Consider Sb4Cl2O5, which has a band gap of 3.4 eV.

For trimanganese tellurate (Mn3TeO6), the band gap is approximately 2.6 eV.

Consider BaSn(PO4)2, which has a band gap of approximately 3.65 eV.

For thulia, the band gap is 5.4 eV.